Experimental results

composition, source, unit cell
Cs2Mn2(CN)6 (Fm-3m), experimental, a = 10.61 Å